YbNi4P2 is a metal ($E_g$ = 0 eV). YbNi2 has no band gap: it is a metal. The band gap in ytterbium monotelluride amounts to about 1.8 eV. NaYbS2 is a semiconductor whose band gap is about 2.7 eV. Consider CdYb2S4, which has a band gap of about 2.5 eV. The valence and conduction bands of yttrium nitride (YN) are separated by approximately 1.5 eV.